| Crystal | Bandgap (eV) |
|---|---|
| CuBi(WO4)2 | 1.8 |
| Li2WO4 | 4.1 |